Measured properties

K3BiO3 (I-43m) was studied experimentally, and its unit cell equals a = 10.701 Å.
Ba3AlF9 (Pnc2) was studied experimentally, and its unit cell equals a = 7.532 Å, b = 14.867 Å, c = 14.573 Å, 15.69 Å³ per atom.
As measured, Fe1.83V0.92Al1.25 (Fm-3m) is found to have a unit cell of a = 5.766 Å.
C5H8P6O4N6Cl8 (P-1, 120 K) was studied experimentally, and its unit cell equals 15.34 Å³ per atom.
UBi (Fm-3m) was studied experimentally, and its unit cell equals a = 6.364 Å, 32.22 Å³ per atom.
As measured, InGe2H14C3N2O7F (P-1, 293 K) is found to have a unit cell of 9.74 Å³ per atom.
As measured, LiB3O5 (Pna21, 148 K) is found to have a unit cell of a = 8.452 Å, b = 7.387 Å, c = 5.202 Å, 9.02 Å³ per atom.
KYP4O12 (C2/c, 293 K) was studied experimentally, and its unit cell equals 12.97 Å³ per atom.
As measured, YbF3 (Pnma) is found to have a unit cell of a = 6.218 Å, b = 6.785 Å, c = 4.431 Å, 11.68 Å³ per atom.
As measured, Fe4MnPB2 (I4/mcm) is found to have a unit cell of a = 5.495 Å, c = 10.375 Å.
Yb2CuTe2(SO7)2 (P-1, 100 K) was studied experimentally, and its unit cell equals a = 5.328 Å, b = 8.041 Å, c = 8.113 Å.
RbMnSe2 (I-4m2) was studied experimentally, and its unit cell equals a = 4.266 Å, c = 14.033 Å.
C10H8N2O (P-1, 294 K) was studied experimentally, and its unit cell equals 10.71 Å³ per atom.
Ba6Sn7S20 (C2/c, 293 K) was studied experimentally, and its unit cell equals 27.28 Å³ per atom.
As measured, Sr2MoO4 (I4/mmm, powder, K2NiF4 type, tetragonal) is found to have a unit cell of a = 3.917 Å, c = 12.859 Å.
As measured, SmFeTeO6 (P-3, powder) is found to have a unit cell of c = 9.969 Å.